GaCuSe2 (I-42d, polycrystal): Increase of the lattice constant a per unit In fraction x in CuGa1-xInxSe2, from a linear fit over x = 0 to 1 (positive means a grows as In replaces Ga) | measured | value 0.168 A per unit In fraction